Experimental results

In the laboratory, BC9Br4N2Cl3F2 (P21/c, 90 K) shows a unit cell of 17.34 Å³ per atom. In the laboratory, Na3Si3SnO9F (C2/m, 273 K) shows a unit cell of 13.11 Å³ per atom. According to lab measurements, Tl2Hg2PdCl8 (C2/m) has a unit cell of b = 6.728 Å. In the laboratory, PbCu(SeO4)(OH)2 (P21/m, linarite-type monoclinic, 110 K) shows a unit cell of b = 5.745 Å, c = 9.822 Å. According to lab measurements, Ba0.91Sr1.81Ca0.04Pb0.05Na0.02K0.01Mn2.04Si4.06O14 (C2, 295 K) has a unit cell of c = 5.142 Å. In the laboratory, ErAu (Pm-3m) shows a unit cell of a = 3.535 Å, 22.08 Å³ per atom. According to lab measurements, CHN3 (P21/c, 298 K) has a unit cell of 9.93 Å³ per atom. According to lab measurements, HgAsSO3F7 (P21/c, 200 K) has a unit cell of 14.29 Å³ per atom. According to lab measurements, CoN (F-43m, powder) has a unit cell of a = 4.28 Å. According to lab measurements, HoH3O3 (P63/m) has a unit cell of a = 6.266 Å, c = 3.553 Å, 8.63 Å³ per atom. According to lab measurements, Pu3Ga (Pm-3m) has a unit cell of a = 4.514 Å. In the laboratory, C8H15ClN2O4 (P21/c, 293 K) shows a unit cell of 9.51 Å³ per atom.